Table 8. Bandgap of some solids
Material	$E_g$ (eV)
Rb2LiVO4	3.8
YVSe2O8	2.7
Lu0.5Tm0.5VO4	3.66
TbV2BiO8	2.62
Ti0.9532V0.0468O2	3.12
LaVO3	1.1